Experiments find that BaSi2H6O8 (P21/c) has a unit cell of 10.32 Å³ per atom.
Experiments find that Ba2HoRuO6 (Fm-3m) has a unit cell of a = 8.342 Å, 14.51 Å³ per atom.